compound, source, value [A]
"CdO (Fm-3m, powder, 295 K): Nearest-neighbour Cd-O distance in CdO with 90% of the Cd replaced by Ca, at room temperature (2.347 A in pure CdO)", lab-measured, 2.386
"FeNi3 (Pm-3m, polycrystal): Fe-Ni nearest-neighbour bond length from Fe K-edge EXAFS in L12 Ni3(Fe,Al), found not to change between Ni3Fe and alloys with 40 to 92% of the Fe replaced by Al (diffraction gives a mean neighbour distance of 2.52 A)", lab-measured, 2.49
"Co (Fm-3m, film): Spacing of the atomic planes along [110], measured as a step height (+/-0.02 A), in an fcc Co(110) film stretched about 2% in both in-plane directions by pseudomorphic growth on Cu(110). This is biaxial epitaxial tension, not a uniaxial stress. Unstrained fcc Co has about 1.25 A, so the lattice is contracted along [110]", lab-measured, 1.21
"RuO2 (P42/mnm): Lattice constant a of rutile RuO2 under a quasi-hydrostatic pressure of 1.0 GPa at room temperature (the value itself, not a change)", lab-measured, 4.4813
BeO (P63mc): Lattice constant a under 3.8 GPa of hydrostatic pressure (down from 2.6983 Å at ambient pressure), lab-measured, 2.6832
"Ni (Fm-3m, polycrystal): Mo-Ni nearest-neighbour bond length around substitutional Mo in fcc Ni with 5 at.% Mo (uncertainty 0.006 A); longer than the Ni-Ni distance of pure Ni, so the first shell relaxes outward", lab-measured, 2.52
"FeSe2 (Pnnm, 197 K): Lattice constant a (Pnnm) at 197 K under 3.68 GPa, the warm end of a cooling run at nearly constant pressure (4.7446 A at 116 K and 3.64 GPa; the authors judge the change on cooling to be within uncertainty)", lab-measured, 4.751
"Au (Fm-3m, 295 K): Cubic lattice constant of fcc gold compressed to a hydrostatic pressure of 5.5 GPa (ruby gauge, helium medium, room temperature), down from 4.078 Å at 0.2 GPa", lab-measured, 4.038
"TiZnO3 (R-3, powder): Longer of the two (Zn,Mg)-O bond lengths, averaged over Zn and Mg on the shared site, in ilmenite ZnTiO3 with 50% of the Zn replaced by Mg (absolute length; it shortens as Mg is added, from 2.258 A at 20% Mg)", lab-measured, 2.231
"K2PdBr4 (P4/mmm, 290 K): Mean Pd–halogen bond length over the shared Br/Cl site in K2PdBr2.31Cl1.69 (42% of Br replaced by Cl), shorter than the 2.444 Å of pure K2PdBr4", lab-measured, 2.4
Ce (Fm-3m): Lattice constant a of orthorhombic Cmcm (alpha-uranium type) alpha'-Ce at 58 kbar, lab-measured, 3.049
"NiO (R-3m, powder): Cubic rock-salt cell edge of undoped NiO, the reference for a Li-doped powder series (1.6 to 6.2% of Ni replaced)", lab-measured, 4.17
"B (R-3m, 293 K): Hexagonal lattice constant c of alpha-boron under a quasi-hydrostatic pressure of 59 GPa at 293 K, down from 12.5658 A at ambient pressure", lab-measured, 11.797
"YTaO4 (P2/c, powder, I2 setting): Room-temperature lattice constant c of the fergusonite M phase of YTaO4 (C2/c type) in the body-centred I2 setting, not the standard C setting; down from c = 5.1082 A in the M' phase (P2/c, in its P2/a setting)", lab-measured, 5.0532
"Ni (Fm-3m, polycrystal): Distance from substitutional Ru to its second-neighbour Ni shell in fcc Ni with 5 at.% Ru (uncertainty 0.02 A; the same as in pure Ni within error)", lab-measured, 3.52
"InCuSe2 (I-42d): Measured (400) plane spacing (a/4) of chalcopyrite Cu0.7In0.7Mn0.6Se2, in which Mn replaces 30% of both Cu and In; up from 1.4445 Å in undoped CuInSe2", lab-measured, 1.4507